nickel difluoride (NiF₂)
Band gap: 9.0 eV

Sr₂ScO₃F
Band gap: 5.38 eV

indium(III) fluoride (InF₃)
Band gap: 8.2 eV

thorium nitride fluoride (ThNF)
Band gap: 3.0 eV

C₂₈H₂₀F₄N₆
Band gap: 0.81 eV

RbCdCO₃F
Band gap: 5.35 eV

NaSb₃F₁₀
Band gap: 5.0 eV

Sn₃PO₄F₃
Band gap: 4.31 eV

lead tin fluoride
Band gap: 3.5 eV

BaCuSeF
Band gap: 3.0 eV